Experimental results

Experiments find that Zn2PH2CO7 (P21/c, 293 K) has a unit cell of 10.17 Å³ per atom.

Experiments find that EuSi2 (I41/amd) has a unit cell of a = 4.297 Å, c = 13.704 Å.

Experiment gives MgFeBO4 (Pnma, orthorhombic warwickite, 296 K) a unit cell of a = 9.28 Å, b = 9.422 Å, c = 3.115 Å.

Experiment gives Ba5Si8O21 (C2/c, powder) a unit cell of a = 32.756 Å, b = 4.705 Å, c = 13.909 Å.

Experiment gives H6C6NF (Pca21, 220 K) a unit cell of a = 10.755 Å, b = 5.419 Å, c = 9.046 Å, 9.41 Å³ per atom.

Experiment gives MnH4C2O6 (C2/c, 296 K) a unit cell of 9.99 Å³ per atom.

Experiment gives C51H33Cl3O4S4 (P1, 150 K) a unit cell of a = 8.976 Å, b = 9.301 Å, c = 13.594 Å.

Experiment gives KC6O7N3H2 (P21/m, 295 K) a unit cell of 11.93 Å³ per atom.

Experiment gives CeInAg2 (Fm-3m) a unit cell of a = 7.108 Å, 22.45 Å³ per atom.

Experiment gives Al3Sc0.91Nb0.09 (Pm-3m) a unit cell of a = 4.098 Å.

Experiment gives YFe1.8Mn0.2Si2 (I4/mmm) a unit cell of a = 3.923 Å, c = 9.963 Å.

Experiment gives LiSn4Ir (I4/mcm) a unit cell of a = 6.573 Å, c = 11.304 Å, 20.35 Å³ per atom.

Experiments find that Sr2FeCuPb2O6 (Pnc2) has a unit cell of a = 12.211 Å, b = 5.523 Å, c = 5.461 Å, 15.34 Å³ per atom.

Experiment gives LaRh6Si4 (P-6m2) a unit cell of a = 7.006 Å, c = 3.805 Å.

Experiment gives Li3PS4 (Pmn21, powder, 298 K) a unit cell of a = 7.756 Å, b = 6.563 Å, c = 6.136 Å.

Experiment gives CsP(HO2)2 (P21/m, 295 K) a unit cell of a = 7.912 Å, b = 6.383 Å, c = 4.882 Å.